Some typical values of the energy gap are 5.96 eV for Sr3MgSi2O8 and 7.9 eV for Ca0.999Eu0.001MgSi2O6.